Table 3. Gap of some solids
Material	Eg (eV)
Sr₂CaMoO₆	2.7
CaLa₂S₄	2.7
Ca₃Co₄Sn₁₃	0
CaIn₂S₄	1.98
Ca₂Nb₂O₇	4.3
La₂CaB₁₀O₁₉	8.3